The band gap of Ga2Se0.6Te2.4 (1.2 eV) is narrower than that of MgSrSnSe₄ (1.8 eV).